How wide is the energy gap in manganese(II) oxide (MnO)? It's around 3.6 eV.

Mn3Pt is a metal (Eg = 0 eV).

Manganese monophosphide has an energy gap of 0 eV. It is a metal.

For copper manganese tin selenide, Eg = 0.88 eV.

MnHg is a metallic conductor, and has no energy gap.

Manganese germanium nitride (MnGeN2) is known to have an energy gap of 2.5 eV.

With an energy gap of approximately 1.93 eV, Na2MnGe2Se6 is a semiconductor.

For manganese monoarsenide, the energy gap is zero.

Manganese monotelluride (MnTe) is a semiconductor. Its energy gap is about 1.3 eV.

BaMnSnS4 is known to have an energy gap of approximately 1.9 eV.